The band gap is 0 eV for CrFeAs, 2.36 eV for Sr₂CrNbO₆, 0 eV for Cr₂B₅, 1.48 eV for chromium tribromide (CrBr₃), 0.9 eV for chromium sesquisulfide, 2.82 eV for chromium tantalate (CrTaO₄), 2.5 eV for ferrous chromite (FeCr₂O₄), 1.8 eV for nickel(II) chromite (NiCr₂O₄), 2.44 eV for strontium chromate and 0 eV for lanthanum chromium triantimonide (LaCrSb₃).